With a band gap of around 3.5 eV, indium gallium zinc oxide is a wide-gap material.

For AGGS, E_g = 2.8 eV.

The band gap is 4.85 eV in Ga2O3 (β), against 2.04 eV in Ga0.4In1.6Se3.

Gallium arsenide (GaAs) is a semiconductor with a band gap of 1.42 eV.

The conduction band of zinc gallium telluride lies 1.35 eV above its valence band.